Measured properties

Task: give the experimental result for Sr2FeCoO6 (I4/m, powder, tetragonal double perovskite, Fe/Co disordered, 300 K).
Answer: unit cell a = 5.455 Å, c = 7.732 Å

Q: What unit cell has been measured for Al5Ni6Ge (Pm-3m)?
A: a = 2.889 Å.

Q: What unit cell has been measured for NaReF6 (Fm-3m, powder)?
A: a = 8.18 Å.

Q: What unit cell has been measured for KHgI3 (Pna21)?
A: a = 8.69 Å, b = 9.35 Å, c = 11.52 Å, 46.80 Å³ per atom.